Cu0.55Ag0.4InTe2 has a band gap of 0.89 eV.

Going from thallium indium sulfide to indium gallium zinc oxide (InGaZnO4), the band gap rises from 2.2 eV to 3.5 eV.

Ti2In5 is a metal, with no band gap.

What is the band gap of Ca5In2Sb6? It is approximately 0.64 eV.

Tetraindium tritelluride (In4Te3) has a band gap of about 0.48 eV.